Sb₂PbO₆ is a wide-gap material whose bandgap is around 3.54 eV. Take the bandgap of PbGd₂Te₄ to be 0.46 eV. The bandgap of Pb0.94Sn0.06Se0.94Te0.06 (0.16 eV) is narrower than that of lead selenite (PbSeO₃) (3.17 eV). Pb₇Bi₄Se₁₃ is a narrow-gap material with a bandgap of approximately 0.29 eV. For PbTe0.6Se0.35S0.05, E_g = 0.31 eV.